{"formula": "Ti (P63/mmc, 1166 K): Enthalpy of the hcp (alpha) to bcc (beta) transformation of Ti at 1166 K and ambient pressure, bcc minus hcp (positive means heat is absorbed), uncertainty 200 J/mol", "source": "lab-measured", "value [J/mol]": 4170}
{"formula": "BaTiO3 (Amm2, 165 K): Enthalpy absorbed on heating through the rhombohedral to orthorhombic (Amm2) transition of BaTiO3 with 5% of the Ba replaced by Pb; higher than the 37 J/mol of Pb-free BaTiO3 in the same study", "source": "lab-measured", "value [J/mol]": 50}
{"formula": "SiO2 (P6222, powder, 844 K): Enthalpy of the alpha-quartz (P3121) to beta-quartz (P6222) transition at 844 K, per mole of SiO2: H(beta) minus H(alpha), so positive means the P3121 form lies lower. It is the step at the transition only and leaves out the gradual heat-capacity excess below it", "source": "lab-measured", "value [J/mol]": 625}
{"formula": "BaTiO3 (P4mm, powder, 291 K): Enthalpy absorbed on heating through the orthorhombic to tetragonal ferroelectric transition of Pb-free BaTiO3, the x = 0 reference for Ba1-xPbxTiO3", "source": "lab-measured", "value [J/mol]": 163}
{"formula": "BaTiO3 (P4mm, 403 K): Latent heat absorbed when BaTiO3 goes from tetragonal (P4mm) to cubic (Pm-3m) at the Curie point: upper end of the measured range of 196-209 J/mol", "source": "lab-measured", "value [J/mol]": 209}
{"formula": "Cu (Fm-3m, powder, 823 K): Partial molar Gibbs free energy of In (RT ln of its activity, including the ideal mixing entropy) in fcc Cu with 7 at.% In at 823 K, per mole of In, relative to liquid In (negative means dissolving is favourable)", "source": "lab-measured", "value [J/mol]": -22470}
{"formula": "NaBr (Fm-3m, 298 K): Mixing enthalpy coefficient W of rock-salt NaBr(1-x)Cl(x) solid solutions at 25 C, with H_mix = W x(1-x) per mole of formula units relative to pure solid NaBr and NaCl. Positive means that replacing Br by Cl is endothermic. One coefficient represents two calorimetric data sets over the composition range, with an rms deviation of 40 J/mol in H_mix", "source": "lab-measured", "value [J/mol]": 5490}
{"formula": "Li (Fm-3m): Enthalpy of the martensitic transformation of Li, H(bcc) minus H(close-packed phase, taken as hcp, later identified as mainly 9R), ±25 J/mol; assessed from Martin's measured 43.5 J/mol with 80% of the sample taken as transformed; positive means bcc lies higher", "source": "lab-measured", "value [J/mol]": 54}
{"formula": "AuSe (C2/m, powder, 298.15 K): Standard enthalpy of formation of the beta form of AuSe (C2/m) from the elements at 298.15 K, per mole of AuSe; negative is exothermic. The same study gives -7950 J/mol for the alpha form (also C2/m), so beta lies higher, an order that later EMF work disputes", "source": "lab-measured", "value [J/mol]": -3766}